PbTa2V2O11
Band gap: 2.24 eV

TaTe2
Band gap: 0 eV

Mo6S8Tb
Band gap: 0 eV

Cu3TbS3
Band gap: 1.62 eV